Zn3Pb3TeP2O14
Band gap: 4.9 eV

EuGa2Te4
Band gap: 1.1 eV

PbTe0.55Se0.35S0.1
Band gap: 0.32 eV

Ba5In4Te4S7
Band gap: 2.13 eV